Some typical values of the forbidden gap are 1.82 eV for Ba2As1.25Sb0.75S5, 0.7 eV for gallium antimonide (GaSb), 2.9 eV for Gd2InSbO7 and 0 eV for BaPt2Sb2.